| Material | Band gap (eV) |
|---|---|
| Mg2Ge0.6Si0.4 | 0.75 |
| Cu₂MgSn₃S₈ | 1.65 |
| Al₂Mg₃ | 0 |
| CeMg₂Cu₉ | 0 |